Table 7. Band gap of some solids
Material	Eg (eV)
CeAlPd	0
Al2NpPd5	0
SrPd2Ge2	0
Rb2PdC2	2.77
Pb2Pd(SeO3)2Cl2	1.96
TaPdTe5	0
LaPd2As2	0
palladium diselenide	0.4
LaPdBi	0.05
Pd3Sn2	0